The band gap of dibismuth trimolybdenum dodecaoxide (Bi2Mo3O12) (2.88 eV) is narrower than that of Pb0.4Ca0.3Sr0.3MoO4 (3.4 eV). The band gap of molybdenum diboride (MoB2) is 0 eV, as it is metallic. DyMo6S8 is a metal (Eg = 0 eV).